Y3Ir has a band gap of 0 eV. It is a metal.

For yttrium scandium aluminum garnet (Y3Sc2Al3O12), the band gap is 6.0 eV.

The band gap in YMoB4 amounts to 0.28 eV.

Yttrium gallium garnet (Y3Ga5O12) exhibits a band gap of approximately 6.6 eV.

Yttrium oxide is an insulator. Its band gap is around 5.6 eV.

YNMO exhibits a band gap of about 1.68 eV.